CeIr3B2 is a metal ($E_g$ = 0 eV).

For CeIn2Ni9, the band gap is zero.